According to lab measurements, BaB4O7 (P21/c, powder, at 589 nm, greatest principal value) has a refractive index of 1.7. In the laboratory, AlSi2HO6 (P-1, at 589 nm, least principal value) shows a refractive index of 1.6. According to lab measurements, Tl2SnCl6 (Fm-3m, powder, at 589 nm) has a refractive index of 1.9. According to lab measurements, TaCu3S4 (P-43m, film, at 852 nm) has a refractive index of 2.2. According to lab measurements, Sc2O3 (Ia-3, at 589.3 nm) has a refractive index of 2. In the laboratory, SrFBr (P4/nmm, powder, at 589 nm, in the basal plane) shows a refractive index of 1.7. In the laboratory, TiO2 (P42/mnm, at 1014 nm, along c, 293 K) shows a refractive index of 2.7. In the laboratory, Cd0.3Mn0.7Te (F-43m, at 1064 nm, 300 K) shows a refractive index of 2.5. According to lab measurements, AlCl3H12O6 (R-3c, powder, at 589 nm, along c) has a refractive index of 1.5. According to lab measurements, LiNbO3 (R3c, in the basal plane) has a refractive index of 2.3. According to lab measurements, Y3Ga5O12 (Ia-3d, at 696.1 nm) has a refractive index of 1.9. According to lab measurements, N2 (P213, for light of 670 nm, at 19 K, on a vapour-deposited film) has a refractive index of 1.3. According to lab measurements, KFeSi3O8 (P-1, at 589 nm, middle principal value) has a refractive index of 1.6. In the laboratory, NaCl (Fm-3m, powder, at 589 nm) shows a refractive index of 1.5. In the laboratory, AlH2PbO2F3 (P-1, at 589 nm, middle principal value) shows a refractive index of 1.7. According to lab measurements, CaMg(SiO3)2 (C2/c, powder) has a refractive index of 1.7. According to lab measurements, ZnWO4 (P2/c, at 600 nm, greatest principal value) has a refractive index of 2.3. According to lab measurements, CaSi2(BO4)2 (Pnma, at 589 nm, greatest principal value) has a refractive index of 1.6. According to lab measurements, Na2MgC2O6 (R-3, at 589 nm, along c) has a refractive index of 1.4. According to lab measurements, K0.9Na0.94Mg1.97Fe0.09Mn0.01Ti0.01Si3.98Al0.02O10F2 (C2/m, at 589 nm, middle principal value) has a refractive index of 1.6. In the laboratory, HgS (P3121, at 10000 nm, in the basal plane, 295 K) shows a refractive index of 2.6. According to lab measurements, Al1.08Ga0.92O3 (R-3c, in the basal plane) has a refractive index of 1.8. According to lab measurements, CdS (P63mc, at 600 nm, along c, 295 K) has a refractive index of 2.5. According to lab measurements, TlGaSe2 (C2/c, in the basal plane, 300 K) has a refractive index of 2.8.